| Crystal | E_g (eV) |
|---|---|
| Zn2In2O5 | 2.9 |
| Cu3Cd2In3S8 | 1.43 |